The valence and conduction bands of La2Se3 are separated by 2.3 eV. GaLa3 is a metal ($E_g$ = 0 eV). The forbidden gap in LaS0.108Se0.892F amounts to 2.23 eV. LaFe4As12 has a forbidden gap of 0 eV. It is a metal. LaPd2Si2 is a metal ($E_g$ = 0 eV). For LaRu4P12, the forbidden gap is zero.